La13V7Se16O15 (Cmc21, 293 K) was studied experimentally, and its unit cell equals a = 3.938 Å, b = 54.009 Å, c = 18.349 Å, 19.13 Å³ per atom. As measured, ErSeClO3 (Pnma) is found to have a unit cell of a = 7.218 Å. As measured, CsYZnTe3 (Cmcm, 153 K) is found to have a unit cell of a = 4.386 Å, b = 16.712 Å, c = 11.61 Å. SmCrO4 (I41/amd) was studied experimentally, and its unit cell equals a = 7.244 Å, c = 6.347 Å, 13.88 Å³ per atom. As measured, K2GeF6 (P-3m1, powder) is found to have a unit cell of a = 5.62 Å, c = 4.65 Å. As measured, Y0.85Ca0.15CrO3 (Pnma, orthorhombic distorted perovskite, Pbnm setting, 300 K) is found to have a unit cell of a = 5.25 Å, b = 5.508 Å, c = 7.529 Å. ReH7C2O5 (P-1, 193 K) was studied experimentally, and its unit cell equals 9.44 Å³ per atom. As measured, NbNiGa (P63/mmc) is found to have a unit cell of a = 4.948 Å. ThSn3 (Pm-3m) was studied experimentally, and its unit cell equals a = 4.721 Å, 26.31 Å³ per atom. As measured, Gd2Br3N (P-1) is found to have a unit cell of 26.43 Å³ per atom. TaSb2 (C2/m, monoclinic NbSb2 type, C2/m setting) was studied experimentally, and its unit cell equals a = 10.233 Å, b = 3.649 Å, c = 8.304 Å. As measured, SrTaF7 (P21/m) is found to have a unit cell of a = 4.875 Å, b = 7.196 Å, c = 6.722 Å. SnPHO3 (Cc, 295 K) was studied experimentally, and its unit cell equals a = 7.076 Å, b = 12.347 Å, c = 4.682 Å. NaAlP2O7 (P21/c, powder, monoclinic pyrophosphate, P21/c setting) was studied experimentally, and its unit cell equals a = 7.197 Å, b = 7.704 Å, c = 9.314 Å. C3H7N2Cl2 (Pnnm, 150 K) was studied experimentally, and its unit cell equals a = 8.053 Å, b = 9.668 Å, c = 7.35 Å, 10.22 Å³ per atom. As measured, AlHO2 (Pnma) is found to have a unit cell of a = 9.425 Å, b = 2.845 Å, c = 4.401 Å, 7.38 Å³ per atom. Nb3Pt (Pm-3n) was studied experimentally, and its unit cell equals a = 5.156 Å, 17.13 Å³ per atom. As measured, C7H2Ag2O6 (C2/c, 296 K) is found to have a unit cell of 11.17 Å³ per atom. As measured, BaTiO3 (Pm-3m) is found to have a unit cell of a = 4.082 Å, 13.61 Å³ per atom. YbIn (Pm-3m) was studied experimentally, and its unit cell equals a = 3.828 Å, 28.05 Å³ per atom. As measured, FeTiNbO6 (P42/mnm) is found to have a unit cell of a = 4.657 Å, c = 3.016 Å. C5H6NO2 (P-1, 294 K) was studied experimentally, and its unit cell equals 9.23 Å³ per atom. Sc1.385Y0.223Fe0.113Zr0.102Mn0.054Yb0.038Mg0.024Dy0.015Hf0.014Ca0.011Er0.008Lu0.007Tm0.001Si1.958Al0.051O7 (C2/m) was studied experimentally, and its unit cell equals a = 6.587 Å, b = 8.547 Å. As measured, V0.5Mo0.5N0.55 (Fm-3m) is found to have a unit cell of a = 4.12 Å. Tm2Be2SiO7 (P-421m, powder, 295 K) was studied experimentally, and its unit cell equals a = 7.25 Å. As measured, SiC (F-43m, powder, zinc blende (3C, beta), 298 K) is found to have a unit cell of a = 4.36 Å. Ti0.99Ag0.01O2 (I41/amd) was studied experimentally, and its unit cell equals a = 3.794 Å, c = 9.499 Å. Tb26Ru8In9 (P4/mbm, polycrystal) was studied experimentally, and its unit cell equals c = 16.087 Å. As measured, Cs2SnP2Se6 (P21/c, 293 K) is found to have a unit cell of 32.97 Å³ per atom. As measured, NaSr2LaTi4O12 (I4/mcm) is found to have a unit cell of a = 5.498 Å, c = 7.788 Å. As measured, Tb2Si2O7 (P-1) is found to have a unit cell of 12.14 Å³ per atom. BaYCo2O5 (P4/mmm) was studied experimentally, and its unit cell equals a = 3.891 Å, c = 7.499 Å, 12.61 Å³ per atom.